Reported measurements

## K2PdBr4 (P4/mmm, powder)
Measured results
highest zone-centre phonon: 254 cm⁻¹